The valence and conduction bands of Cs₂Sb₂Sn₃S₁₀ are separated by about 2.34 eV. SnTaS₂ is a metallic conductor, and has no band gap. For Ba₈Sn₄S₁₅, the band gap is around 2.31 eV. Take the band gap of Sn₃PO₅F to be approximately 3.62 eV. The conduction band of Cs2SnCl2.97Br3.03 lies around 3.59 eV above its valence band. Eg(MgSn(OH)₆) = 4.09 eV.